How wide is the forbidden gap in CdSnSBr₂? It's about 2.72 eV.

CsSnBr0.99Cl2.01 is a semiconductor with a forbidden gap of about 2.42 eV.

Li₂MnSn₃S₈ has a forbidden gap of around 1.28 eV.

The conduction band of KGaSnS₄ lies about 2.1 eV above its valence band.

SmMo₆S₈ is metallic, so its forbidden gap is 0 eV.

For KSmGeSe₄, the forbidden gap is 2.2 eV.

The valence and conduction bands of SmFeO₃ are separated by 2.06 eV.

Take the forbidden gap of SmTe to be 0.63 eV.

The forbidden gap in SmNbO₄ amounts to 4.95 eV.

B₄Rh₄Sm is a metal, with no forbidden gap.